| Crystal | Band gap (eV) |
|---|---|
| Zn0.4Mg0.6WO4 | 4.76 |
| Sr₂MgWO₆ | 3.6 |
| Sr₂IrO₄ | 0.62 |
| NiWO₄ | 2.97 |
| Ba₃Lu₄O₉ | 5.64 |
| Pr₃IrO₇ | 0.5 |